| Compound | Band-gap energy (eV) |
|---|---|
| BiYWO₆ | 2.71 |
| AgBiTe₂ | 0.3 |
| CsBi₂ | 0 |
| C₂₄H₆₆N₆O₃Bi₃I₁₇ | 1.59 |